Take the band gap of lutetium monosilicate to be about 6.6 eV.

Cysteine (C₃H₇NO₂S) has a band gap of about 4.68 eV.

The band gap of BaZnBO₃F is 5.56 eV.

Sr₂TaInO₆'s band gap is 3.84 eV.

The valence and conduction bands of K₂HC₃N₃O₃ are separated by 4.94 eV.

LiBi₄Nb₃O₁₄ exhibits a band gap of approximately 3.0 eV.

Ba₂WO₅ (E_g = 3.9 eV) is a wide-gap material.

Bi₂Fe₄O₉ is a semiconductor. Its band gap is 2.1 eV.

The valence and conduction bands of lithium tungstate (Li₂WO₄) are separated by around 4.1 eV.

Gd₂TiZnO₆ is a wide-gap material whose band gap is 3.8 eV.